The conduction band of NiOOH lies 1.75 eV above its valence band.

Cs₂HgSe₂(H₂O)₂'s band gap is 2.4 eV.

How wide is the band gap in LaH₃? It's about 1.87 eV.

$E_g$(Rb₂HC₃N₃O₃) = 4.96 eV.